$E_g$(CuAlBr4) = 4.39 eV. CuInS1.2Se0.8 has a wider bandgap (1.16 eV) than CuInS0.8Se1.2 (1.09 eV). Cu1.95Zn1.1Sn0.96Se4 ($E_g$ = 1.01 eV) is a semiconductor.